Table 7. Bandgap of some solids
Material	$E_g$ (eV)
CeBRh₃	0
Re₇B₃	0
YRuB₂	0
iron monoboride (FeB)	0
LuOs₃B₂	0
copper(II) metaborate	4.0